Laboratory data

| composition | unit cell, experimental |
|---|---|
| KCrCuF6 (P21/c) | 13.50 Å³ per atom |
| Sn0.95Pd0.05O2 (P42/mnm, nanostructure) | a = 4.748 Å, c = 3.182 Å |
| SmHgPd (P-62m) | a = 7.673 Å |
| Sn0.939Pd1.848Au0.213 (Pnma) | a = 5.565 Å, b = 4.467 Å, c = 8.08 Å |
| LiSi2N3 (Cmc21, powder, 293 K) | a = 9.213 Å, b = 5.298 Å, c = 4.78 Å |
| Li4Ge5O12 (P-1) | 9.88 Å³ per atom |
| BaGdCuSe3 (Cmcm, 153 K) | a = 4.184 Å, b = 13.893 Å, c = 10.669 Å, 25.84 Å³ per atom |
| Nd2Ti2O7 (P21, 293 K) | 12.26 Å³ per atom |